The band gap is 1.2 eV for RuAsS, 1.8 eV for K₇TaAs₄, 0.78 eV for iron sulfarsenide (FeAsS), 1.68 eV for Tl₂Sn(AsS₃)₂, 0.9 eV for OsAs₂, 2.43 eV for Hg₃AsS₄Br, 1.82 eV for boron monoarsenide, 0.26 eV for cadmium tin diarsenide, 0.28 eV for As0.7P0.3 and 0 eV for Ba₂Ti₂Fe₂As₄O.